Table 6. Band gap of some solids
Material	E_g (eV)
YbNiSn	0
BiNi	0
LaNi2	0
FeNiSb6	0.16
NiTi	0
NiWO4	2.97
CoNi2S4	0
LuNiAl	0
CeNi2	0
Sr2Ni0.8Zn0.2TeO6	3.76